Values from experiment

compound & method & value [kJ/kg] \\
\hline
Ti (Im-3m, 1152 K): Enthalpy of the hcp (alpha) to bcc (beta) transformation of Ti at the transition temperature, 1152 K: H(bcc) minus H(hcp), positive when bcc lies higher (uncertainty 6%) & experiment & 89.9 \\